Laboratory data

[experimental] Li3P (P63/mmc, relative to 85% H₃PO₄, at room temperature, by magic-angle-spinning NMR, on a powder, for P): NMR chemical shift = -275 ppm
[experimental] AlF3 (R-3c, relative to CFCl₃, by magic-angle-spinning NMR, for F): NMR chemical shift = -172 ppm